Band gap
- K2Cu2Sn2Se6: 1.04 eV
- K2EuGeSe5: 1.84 eV
- RhSe3: 0.7 eV
- LaS0.254Se0.746F: 2.28 eV
- SnSe2: 1.0 eV
- Ga2Se1.2Te1.8: 1.3 eV